NaH4C3N3O4 is an insulator whose gap is approximately 5.06 eV.

Sodium tetrathiovanadate is a semiconductor whose gap is approximately 2.1 eV.

The valence and conduction bands of NaYbS2 are separated by 2.7 eV.

NaSn0.5Mn0.5S2's gap is approximately 0.7 eV.

NaSn2As2 is a metal, with no gap.

What is the gap of sodium bromide? It is 7.5 eV.

How wide is the gap in Na2MnGe2Se6? It's 1.93 eV.

It takes approximately 1.9 eV to lift an electron across the gap of NaYbSe2.

Sodium β-alumina (NaAl11O17) has a gap of around 6.0 eV.

NaInS0.5Se1.5 is a semiconductor whose gap is around 2.48 eV.